| Material | E_g (eV) |
|---|---|
| ErPd2Sn | 0 |
| CeErS3 | 1.3 |
| MgEr2S4 | 2.38 |
| Lu0.5Er0.5VO4 | 3.68 |
| EuAgSeF | 2.11 |
| EuCuBi | 0 |